SnBr₂ is known to have an energy gap of 3.4 eV.

InTlSnS₄ and Li₂ZnSnSe₄ have energy gaps of 1.8 and 2.0 eV, respectively.

For SrZnSnS₄, Eg = 2.83 eV.

The energy gap of U₃Cu₃Sn₄ is 0 eV, as it is metallic.

Sn₂S₃ has a 1.1 eV energy gap.

For Ba₈Sn₄S₁₅, Eg = 2.31 eV.

How wide is the energy gap in SnS₂? It's approximately 2.2 eV.

The accepted value for the energy gap of PbSnF₄ is 3.5 eV.

Sn₇Ru₃ is metallic, so its energy gap is 0 eV.